Bandgap
- K₂Ti₆O₁₃: 3.5 eV
- ScV0.2P0.8O4: 4.18 eV
- Zn₂In₂O₅: 2.9 eV
- Ba₂Ca(BO₂)₆: 6.97 eV
- Ag₃AsO₄: 1.55 eV
- LaMnO₃: 1.1 eV
- KAl0.33Te1.67O6: 2.05 eV
- LiMn₂O₄: 1.2 eV
- SmNbO₄: 4.95 eV
- H₄Pb₃C₄Br₄O₄: 3.71 eV